Scandium tribromide (ScBr₃) exhibits a band gap of around 3.5 eV.

Take the band gap of Cs3Bi0.96Sb1.04Br9 to be 2.47 eV.

Zn₂NBr has a 3.28 eV band gap.

Consider CsPb2Cl1.77Br3.23, which has a band gap of 3.91 eV.